Table 5. Band gap of some solids
Material	$E_g$ (eV)
Hg2Cl2	3.5
AgHgPS4	2.63